In2Mo6Te6 has no band gap: it is a metal.

K2Cd3Te4 has a 2.26 eV band gap.

The band gap of YbTe is 1.8 eV.

How wide is the band gap in CsTe2O6? It's approximately 1.36 eV.